Experimental results

composition	unit cell (lab-measured)
HgI2 (P42/nmc, 200 K)	a = 8.786 Å, c = 12.334 Å, 39.67 Å³ per atom
SnC2(SN)2 (P-1)	a = 4.924 Å
Pr3ONSe2 (C2/m)	a = 24.627 Å, b = 4.037 Å, c = 9.473 Å
LiTa3O8 (P21/c)	a = 7.41 Å, b = 5.1 Å, c = 15.12 Å